{"formula": "CsScP2H2O8 (P21/c, 295 K)", "source": "experimental", "unit cell": "12.88 Å³ per atom"}
{"formula": "H4C5O3 (P212121, 100 K)", "source": "experimental", "unit cell": "a = 5.485 Å, b = 7.35 Å, c = 12.187 Å, 10.24 Å³ per atom"}